Experimental results

composition	Poisson's ratio (experimental)
U3Si2 (P4/mbm, polycrystal, 94% dense, 295 K)	0.18
Mg0.982Mn0.018O2H2 (P-3m1)	0.17